Forbidden gap
- InPS4: 3.44 eV
- CuInS1.2Se0.8: 1.16 eV